Rubidium germanium trichloride (RbGeCl₃) exhibits a band gap of about 3.9 eV.

What is the band gap of C₅H₆ClN₃O₂? It is around 2.87 eV.

Hg₄BiSe₂Cl₅ and Cs2SnCl5.11Br0.89 have band gaps of 2.53 and 4.42 eV, respectively.

ZnHg₃S₂Cl₄ is a semiconductor. Its band gap is approximately 2.65 eV.

The accepted value for the band gap of vanadium oxymonochloride (VOCl) is about 2.0 eV.